HoNi2B2C is metallic, so its band gap is 0 eV.

HoB12 has no band gap: it is a metal.

CsHgNCl2O3 has a wider band gap (3.1 eV) than HoFe0.5Cr0.5O3 (1.94 eV).